Measured properties

Researchers measured GdAl2 (Fd-3m, 4 K) and found that its elastic constant C12 is 34.92 GPa.
When Ca3TaGa3(SiO7)2 (P321) is measured, the elastic constant C12 is 75.2 GPa.
Researchers measured NaBrO3 (P213, at 298 K, by ultrasonic pulse superposition) and found that its elastic constant C12 is 17.1 GPa.
When Hf (P63/mmc, 300 K) is measured, the elastic constant C12 is 77.2 GPa.
When Fe4.94Ni7.06 (Fm-3m) is measured, the elastic constant C12 is 151 GPa.
When LiI (Fm-3m, 300 K) is measured, the elastic constant C12 is 14 GPa.
Researchers measured Ca2.99Mg0.01Fe1.96Al0.04Si3O12 (Ia-3d) and found that its elastic constant C12 is 88.6 GPa.
When MgAl2O4 (Fd-3m, cubic spinel, 300 K) is measured, the elastic constant C12 is 152.6 GPa.